Going from LaOBiS2 to La5Cu6O4S7, the band gap rises from 1.0 eV to 2.0 eV. The band gap of LaRu3Si2 is 0 eV, as it is metallic. The band gap of La3Tl is 0 eV, as it is metallic. Krypton possesses a band gap of around 11.61 eV. Consider KPb2Br5, which has a band gap of about 4.12 eV. KCuLa2S6 (E_g = 2.4 eV) is a semiconductor. For K2TiCu2S4, the band gap is 2.04 eV. The band gap of KC6 is 0 eV, as it is metallic. KEuPSe4 is a semiconductor. Its band gap is about 1.88 eV.